Sr0.95Ti0.95Cu0.05O3 has a band gap of 3.27 eV. It takes 4.6 eV to lift an electron across the band gap of Sr2SnO4. SrSi6N8 has a band gap of around 3.6 eV. Sr(ZnGe)2 is metallic, so its band gap is 0 eV.